PH10C2N2ClO2 (P21, 150 K) was studied experimentally, and its unit cell equals 8.8 Å³ per atom.